Na4MgGe2Se6 has a wider bandgap (2.53 eV) than Li0.2Na0.8AsSe2 (1.57 eV).

For Na3In2P3, the bandgap is approximately 1.27 eV.

How wide is the bandgap in NaBiMoWO8? It's around 3.24 eV.

Na3VS4 is known to have a bandgap of around 2.1 eV.

$E_g$(NaIn5S8) = 2.4 eV.